BeGeN2's band gap is 4.9 eV.

Cysteine (C3H7NO2S) is a wide-gap material. Its band gap is around 4.68 eV.

Strontium tantalum oxynitride is a semiconductor whose band gap is 2.1 eV.

Calcium tantalum oxynitride (CaTaO2N) has a wider band gap (2.4 eV) than C24H66N6O3Bi3I17 (1.59 eV).

What is the band gap of lanthanum tantalum oxynitride? It is 2.0 eV.